Ti₄O₇ has a band gap of 0.25 eV.

It takes about 1.7 eV to lift an electron across the band gap of SnWO₄ (α).

Nd₂SO₂'s band gap is about 4.28 eV.

How wide is the band gap in CrNbO₄? It's around 2.39 eV.